Some typical values of the energy gap are 1.88 eV for Cu2CdGeS3.2Se0.8 and 2.5 eV for LaS1.86Se0.14.